| Material | Gap (eV) |
|---|---|
| GeS0.15Se0.85 | 1.21 |
| Ba2CoO2Ag2Se2 | 1.49 |
| La4Se3O4 | 1.89 |
| CsCuPSe3 | 2.44 |
| GaV4Se8 | 0.17 |
| Mg(ScSe2)2 | 2.3 |